calcium orthostannate
Band-gap energy: 5.05 eV

Co3Sn2S2
Band-gap energy: 0 eV

SnB2O3F2
Band-gap energy: 5.1 eV

HgEuSnS4
Band-gap energy: 2.14 eV